The conduction band of CuTe2I lies around 1.2 eV above its valence band. With a gap of 0.76 eV, SnSe0.9Te0.1 is a semiconductor. AgIn5Te8 (alloy) is a semiconductor whose gap is about 0.99 eV. Mo6Te8 is a metallic conductor, and has no gap. The accepted value for the gap of VAl(TeO4)2 is 2.9 eV. Consider Cd5Te4Se, which has a gap of around 1.43 eV.